Values from experiment

Fe3N (P6322, powder): Ferromagnetic Curie temperature of interstitial-rich ε iron nitride with 29.4% of its N replaced by C, Fe2(N0.706C0.294)0.92 (1.38 N+C per 3 Fe), up from 222 K for carbon-free Fe2N0.91 of nearly the same interstitial content by measurement -> value 340 K
Y(Al2Fe)4 (I4/mmm): Antiferromagnetic-like ordering temperature of YFe4.2Al7.8, with 0.2(2) excess Fe per formula unit replacing Al on the 8j site (the 12-fold Al site, not the 14-fold 8i site); lowered from 180 K in stoichiometric YFe4Al8 by measurement -> value 100 K